Table 1. Band-gap energy of some solids
Material	Eg (eV)
Na8Si46	0
Cu3NaSn2O6	2.2
NaLiZnS2	3.41
BiNa	0